| Material | Eg (eV) |
|---|---|
| Ba2YNbO6 | 3.8 |
| NbRe | 0 |
| Sr5Nb4O15 | 4.04 |
| Nb3Be2 | 0 |